| Crystal | Band gap (eV) |
|---|---|
| AgGaO2 (β) | 2.18 |
| CeNbO4 | 3.25 |
| Li2PtO3 | 2.3 |
| La5Ti2AgS5O7 | 2.2 |
| Bi2O2(BO2(OH)) | 2.85 |
| LaGaS2O | 3.0 |
| Bi2O3 (α) | 2.85 |
| ZnFe2O4 | 1.9 |
| LiVO3 | 3.1 |
| TiO2 (rutile) | 3.0 |